The gap is 2.4 eV in Cu(OH)Cl, against 0.96 eV in Cu0.88Ag0.1InTe2. How wide is the gap in Ba3In2O5Cu2S0.5Se1.5? It's 1.44 eV. What is the gap of Cu₂MnGeS₄? It is approximately 2.21 eV. CsCuTeS₃'s gap is around 2.15 eV. Consider Cu₂PHO₅, which has a gap of about 3.2 eV. CuGa₃Se₅'s gap is 1.82 eV. For CuZn, the gap is zero. Cu1.97Zn0.98Ge0.09Si0.93Se4 is known to have a gap of 2.04 eV. The conduction band of Sm₂CuO₄ lies 1.2 eV above its valence band.